Bandgap
- Mn(BiTe₂)₂: 0.17 eV
- Mn₃B₄: 0 eV
- CaMnO₃: 1.55 eV
- EuMn₂P₂: 0.68 eV